| Crystal | E_g (eV) |
|---|---|
| ZrTiO₄ | 3.65 |
| ThO₂ | 5.75 |
| Zn0.9Ga0.1N0.1O0.9 | 2.82 |
| BaZr0.5Sn0.5O3 | 4.2 |